LaSbSe2O
Band gap: 1.0 eV

BaLa2Ti3O10
Band gap: 3.33 eV